Some typical values of the band gap are 2.3 eV for KBa2SnS4Cl, 2.46 eV for Ba2ThS6, 0.24 eV for PuS, 1.33 eV for GeS0.39Se0.61, 1.89 eV for BiSCl, 0 eV for CeS, 0.1 eV for FeS, 1.59 eV for Cu2GeS3, 1.83 eV for ZnSc2S2.8Se1.2 and 2.77 eV for Ce3Cl(SiS4)2.